Experimental results

TaCr2 (Fd-3m, 298 K) was studied experimentally, and its formation enthalpy equals -26.99 kJ/mol. As measured, La2O3 (P-3m1, 298 K) is found to have a formation enthalpy of -1793 kJ/mol. As measured, CrF4 (P42/mnm, give or take 0.027, at 298 K, from gas-phase and heterogeneous equilibria) is found to have a formation enthalpy of -1203 kJ/mol. As measured, LaSn3 (Pm-3m, give or take 0.021, by direct calorimetry) is found to have a formation enthalpy of -243 kJ/mol. As measured, CdS (P63mc, give or take 0.021, at 298 K, by oxide melt solution calorimetry) is found to have a formation enthalpy of -149 kJ/mol. As measured, Tl(CuSe)2 (I4/mmm, 298 K) is found to have a formation enthalpy of -118.6 kJ/mol. Ce2MnN3 (Immm) was studied experimentally, and its formation enthalpy equals -928 kJ/mol. Mg(AlH4)2 (P-3m1, powder) was studied experimentally, and its formation enthalpy equals -80.33 kJ/mol. CoCl2 (R-3m, 298 K) was studied experimentally, and its formation enthalpy equals -313 kJ/mol. As measured, Yb2Pb (Pnma, 300 K) is found to have a formation enthalpy of -201 kJ/mol. GdNi5 (P6/mmm, powder) was studied experimentally, and its formation enthalpy equals -165 kJ/mol. As measured, CeN (Fm-3m) is found to have a formation enthalpy of -340.2 kJ/mol. As measured, GdCl3 (P63/m, powder) is found to have a formation enthalpy of -1010 kJ/mol. C18H12 (C2/c, 298.15 K) was studied experimentally, and its formation enthalpy equals 145 kJ/mol. RuAl (Pm-3m, powder) was studied experimentally, and its formation enthalpy equals -124.1 kJ/mol. As measured, TbFeO3 (Pnma, 298.15 K) is found to have a formation enthalpy of -1372 kJ/mol.